Going from GeV₄S₈ (F-43m) to magnesium thioaluminate (MgAl₂S₄), the bandgap rises from 0.3 eV to 4.14 eV.

It takes around 3.6 eV to lift an electron across the bandgap of Y₄S₃(Si₂O₇).

The conduction band of dicerium trisulfide (Ce₂S₃) lies 2.0 eV above its valence band.

The bandgap in Li₂CoSn₃S₈ amounts to about 1.36 eV.

CoTa₃S₆ is metallic, so its bandgap is 0 eV.

For silver sulfate, the bandgap is approximately 3.86 eV.

Cu2ZnSnS0.92Se3.08 has a 1.19 eV bandgap.

E_g(Cu₃HoS₃) = 1.65 eV.

Indium monosulfide (E_g = 1.9 eV) is a semiconductor.